The energy gap of Rb2PtI6 is 1.33 eV. For UPt3, the energy gap is zero. What is the energy gap of Pt3Y7? It has none, as it is a metal. What is the energy gap of Tl2Pt3? It has none, as it is a metal.